| Compound | Band gap (eV) |
|---|---|
| Ce3Al | 0 |
| CePt | 0 |
| CeNi9Si4 | 0 |
| KCuCe2S6 | 1.8 |
| Ce7Rh3 | 0 |
| Sr2CeIrO6 | 0.3 |
| CeFe2Al10 | 0.06 |
| CeOs4P12 | 0.3 |
| CePt2Si2 | 0 |
| CeGa2 | 0 |